Laboratory data

Task: give the experimental result for Sr3Fe2O5Br2 (I4/mmm, roughly, from the magnetic susceptibility, on a polycrystal).
Answer: Néel temperature 540 K

Q: What Néel temperature has been measured for TbNi2B2C (I4/mmm, of the Tb moments, by neutron scattering, for Tb)?
A: 14.9 K.

Task: give the experimental result for GdCuAs2 (P4/nmm, roughly, of the Gd moments, by resonant x-ray scattering, on a single crystal, for Gd).
Answer: Néel temperature 10.6 K

Task: give the experimental result for YbAs (Fm-3m).
Answer: Néel temperature 0.5 K

Q: What Néel temperature has been measured for TbCuSb2 (P4/nmm, by neutron diffraction and magnetometry)?
A: 9 K.

Task: give the experimental result for B4Rh4Sm (P42/nmc, by heat capacity).
Answer: Néel temperature 0.87 K

Q: What Néel temperature has been measured for EuCo2As2 (I4/mmm, of the Eu moments, by neutron diffraction, for Eu)?
A: 47 K.

Task: give the experimental result for BaFe2As2 (I4/mmm, by neutron diffraction, on a single crystal).
Answer: Néel temperature 136 K

Q: What Néel temperature has been measured for AlDy (Pbcm, by magnetisation measurements)?
A: 20 K.

Task: give the experimental result for GdCo2Ge2 (I4/mmm, of the Gd moments, by magnetic x-ray scattering, on a single crystal, for Gd).
Answer: Néel temperature 32.9 K

Q: What Néel temperature has been measured for Ba2CuGe2O7 (P-421m)?
A: 3.2 K.

Task: give the experimental result for Mn3N2 (I4/mmm).
Answer: Néel temperature 927 K

Task: give the experimental result for DyCoSi2 (Cmcm, of the Dy moments, from the magnetic susceptibility, on a polycrystal, for Dy).
Answer: Néel temperature 10.9 K

Q: What Néel temperature has been measured for AlO3Yb (Pnma, from the heat capacity, on a single crystal)?
A: 0.88 K.

Task: give the experimental result for GdInO3 (P63cm, roughly, from the magnetisation).
Answer: Néel temperature 2.1 K

Task: give the experimental result for Sr2YOsO6 (P21/c).
Answer: Néel temperature 53 K